For RhI3, $E_g$ = 1.2 eV. Consider Zn(IO3)2, which has a band gap of about 3.9 eV. The band gap of NbI5 is about 1.0 eV. The band gap in K2PtI6 amounts to 1.36 eV. The conduction band of Tl6SI4 lies about 2.04 eV above its valence band. The conduction band of Cs2PtI6 lies approximately 1.3 eV above its valence band.